Table 8. Energy gap of some solids
Material	Eg (eV)
hafnium disulphide (HfS2)	1.96
MoWS4	1.4
lithium orthothiogermanate	4.13
In2FeS4	1.38